Take the band gap of plumbic oxide (PbO₂) to be 1.7 eV.

Take the band gap of CuPbAsS₃ to be about 1.33 eV.

NbPbS₃ has no band gap: it is a metal.

The valence and conduction bands of Pb0.85Sn0.15Te are separated by approximately 0.11 eV.

The accepted value for the band gap of Pb₂TiOF(SeO₃)₂Cl is about 3.34 eV.

The band gap in lead selenite (PbSeO₃) amounts to about 3.17 eV.

The band gap of AgPbBiTe₃ is 0.28 eV.

The band gap is 1.48 eV in Pb₃Se₂Br₂, against 1.45 eV in Sr0.25Pb1.75GeSe4.

The valence and conduction bands of Ag₂PbSiS₄ are separated by 1.87 eV.